When Ba2Mn2Sb2O (P63/mmc, transport gap: activated in-plane conductivity) is measured, the band gap is 0.6 eV.